V0.3333TiS2 is a metallic conductor, and has no bandgap. E_g(strontium orthovanadate) = 3.75 eV. The bandgap of V₃Au is 0 eV, as it is metallic. Praseodymium orthovanadate (PrVO₄) exhibits a bandgap of approximately 3.06 eV. TmV₂BiO₈ is known to have a bandgap of about 2.61 eV. The bandgap in vanadium triiodide (VI₃) amounts to 0.7 eV.